The band gap in Ca3N2 amounts to 1.55 eV. $E_g$(Li0.02Mg0.99Zr0.99N2) = 2.0 eV. The band gap of CdHgC4(SN)4 is 3.27 eV. The accepted value for the band gap of KTaN2 is 2.5 eV. TaN is metallic, so its band gap is 0 eV. ZnGa2GeN4 is known to have a band gap of 3.02 eV.